Experimental results

As measured, (Al0.17Ga0.83)2O3 (C2/m, beta, monoclinic, XPS energy-loss onset) is found to have a band gap of 5.17 eV.

Al0.9Ga0.1As0.556Sb0.444 (F-43m, photocurrent onset at room temperature) was studied experimentally, and its band gap equals 1.59 eV.

SnPSe3 (Pc, 77 K) was studied experimentally, and its band gap equals 2.0 eV.

As measured, Lu2S3 (R-3c, optical absorption edge, 295 K) is found to have a band gap of 3.44 eV.

As measured, GaAs0.93P0.07 (F-43m, photoluminescence, 300 K) is found to have a band gap of 1.5 eV.

As measured, TlErP2Se6 (P21, powder, diffuse reflectance) is found to have a band gap of 2.13 eV.

LuVO4 (I41/amd, luminescence excitation spectra) was studied experimentally, and its band gap equals 3.87 eV.

As measured, LiEuPSe4 (Ama2) is found to have a band gap of 2.0 eV.

Bi2Se3 (R-3m, rhombohedral tetradymite, luminescence, 10 K) was studied experimentally, and its band gap equals 0.22 eV.

WO3 (P21/c, film, monoclinic, UV-vis diffuse reflectance) was studied experimentally, and its band gap equals 2.85 eV.

Sr3GeOS4 (Pca21, powder, orthorhombic antiperovskite-type, diffuse reflectance spectroscopy) was studied experimentally, and its band gap equals 4.1 eV.

As measured, FeAs2 (Pnnm) is found to have a band gap of 0.22 eV.

GaAs (F-43m, film, absorption edge measured at 25-297 K, 0 K) was studied experimentally, and its band gap equals 1.51 eV.

TbCrO3 (Pnma, powder, UV-Vis diffuse reflectance) was studied experimentally, and its band gap equals 3.27 eV.

As measured, GeV4S8 (Imm2, orthorhombic, antiferromagnetic low-temperature phase, optical conductivity from reflectivity) is found to have a band gap of 0.47 eV.

As measured, K2Hg3(GeS4)2 (Aea2, powder, diffuse reflectance, 298 K) is found to have a band gap of 2.64 eV.

As measured, La2O3 (P-3m1, optical edge (Prokofiev et al. 1996)) is found to have a band gap of 5.5 eV.

As measured, MgZr0.05Ti0.95O3 (R-3, nanostructure, optical band gap) is found to have a band gap of 3.66 eV.

CrSiTe3 (R-3, layered rhombohedral R-3, UV-visible absorption, 300 K) was studied experimentally, and its band gap equals 0.4 eV.

As measured, ZnTe (F-43m, film, 251 nm, UV-Vis absorption) is found to have a band gap of 2.35 eV.

CsGaSe3 (P21/c, powder, monoclinic, one-dimensional chains with diselenide units, UV/vis diffuse reflectance) was studied experimentally, and its band gap equals 2.17 eV.

ZnS (P63mc, nanostructure, UV-visible absorption edge) was studied experimentally, and its band gap equals 3.88 eV.

As measured, Ga0.878In0.122As0.113Sb0.887 (F-43m, infrared transmission) is found to have a band gap of 0.58 eV.

As measured, Mg3Sb1.4Bi0.6 (P-3m1, trigonal La2O3-type, FTIR spectroscopy with Kramers-Kronig analysis, 300 K) is found to have a band gap of 0.27 eV.